| Compound | Eg (eV) |
|---|---|
| Ga0.6In0.4Sb | 0.4 |
| Ga2SnTa5 | 0 |